Gap
- KCdCO3F: 5.11 eV
- copper tetracyanonickelate (CuNi(CN)4): 2.7 eV
- B4.3C: 2.09 eV
- GdRh3C: 0 eV
- C2RhU2: 0 eV
- AgH3C4IN: 2.92 eV